Laboratory data

Cu (Fm-3m): Change of the second-to-third interlayer spacing at the Cu(311) surface, relative to the bulk spacing (positive is an expansion) | experimental | value 1.8 %
Mn3Pt (Pm-3m): Relative decrease in cell volume on cooling through the first-order transition at about 400 K from the collinear antiferromagnetic F phase (doubled cell, one third of Mn not ordered) to the triangular (120°) D phase; positive means the triangular state is smaller | experimental | value 2.25 %
Al (Fm-3m): Relative change in atomic volume when Al goes from fcc to hcp at about 198-240 GPa under static compression (negative means hcp is denser) | experimental | value -1 %
C24H12 (P21/c): Decrease in the unit-cell volume of beta-coronene on compression from 1.0 to 19.5 GPa, relative to its value at 1.0 GPa (positive means smaller) | experimental | value 27.6 %
ZrSiSe (P4/nmm): Amount by which the slab thickness along c (the c lattice constant) of ZrSiSe exceeds that of isostructural ZrSiS; positive means that replacing Se by S shrinks c. This compares the two end members (all Se replaced by S), not a dilute substitution | experimental | value 4 %
Ca(FeAs)2 (I4/mmm, powder): Increase of the tetragonal lattice constant a, relative to undoped CaFe2As2, when 8.2% of the Fe is replaced by Co (positive means expansion) | experimental | value 0.1 %
InP (F-43m): Approximate share of implanted Er atoms that sit on substitutional In sites in InP, after annealing above the 100-150 °C damage-recovery step (most of the rest are on random sites) | experimental | value 75 %
CuPd (Pm-3m): Lattice expansion of bcc (B2) Pd-Cu on partial substitution with 2.3 at% Ag (Pd45.8Cu51.9Ag2.3), relative to the Ag-free Pd-Cu alloy; positive means a larger lattice | experimental | value 0.11 %